| Crystal | E_g (eV) |
|---|---|
| LaGaS2O | 3.0 |
| LaS0.254Se0.746F | 2.28 |
| LaFePO | 0 |
| LaIr2Si2 | 0 |
| La2NiGe3 | 0 |
| La2PbSe4 | 1.26 |
| LaPd2As2 | 0 |
| La3Sb4Au3 | 0.15 |
| lanthanum sulfofluoride (LaSF) | 2.8 |
| lanthanum stannate | 4.5 |